| Crystal | Band gap (eV) |
|---|---|
| In2O3 | 2.8 |
| Rh2O3 (I) | 1.4 |
| CaTa4O11 | 4.4 |
| MgO | 7.8 |
| Li2Ti6O13 | 3.52 |
| FeAgO2 | 1.82 |
| Zn(IO3)2 | 3.9 |
| NaTePO5 | 3.83 |
| ZrSiO4 | 6.5 |
| BaTi(PO4)2 | 3.8 |